Values from experiment

composition, source, ordered moment [μB]
"HoFe10Mo2 (I4/mmm, for Fe, 6 K)", experimental, 1.7
"Pr2CuO4 (I4/mmm, for Cu)", experimental, 0.4
"AgFe2Mo3O12 (P-1, powder, triclinic, alpha-NaFe2(MoO4)3 type, for Fe, 5 K)", experimental, 4.62
"UBi2 (P4/nmm, for U)", experimental, 2.1
"MnTiO3 (R3c, at 2 K, by neutron diffraction, for Mn)", experimental, 3.9
"CeMn2Ge2 (I4/mmm, powder, ThCr2Si2-type tetragonal, for Mn, 4 K)", experimental, 3.17
"MnTe2 (Pa-3, at 4 K, for Mn)", experimental, 4.28
"TbTaO4 (P2/c, powder, for Tb, 1.5 K)", experimental, 8.17
"Sr2Mn3As2O2 (I4/mmm, powder, for Mn, 4 K)", experimental, 3.4
"Lu0.9Fe6Sn6 (P6/mmm, for Fe, 2 K)", experimental, 2.3
"LiCrTe2 (P-3m1, powder, for Cr, 4 K)", experimental, 2.36
"Tb2Ni2In (Cmmm, at 1.55 K, by neutron diffraction, on a powder, for Tb)", experimental, 8.65